The band gap in Cs3Sb1.86Bi0.14Cl9 amounts to 2.88 eV. The band gap of CsSnBr2.01Cl0.99 (2.1 eV) is narrower than that of Cs2NaScI6 (3.1 eV). Another example is Cs2Sn2IBr5, with a band gap of about 1.71 eV. CsSnBrCl2 is a semiconductor. Its band gap is 2.42 eV. Consider CsZnErTe3, which has a band gap of 2.12 eV.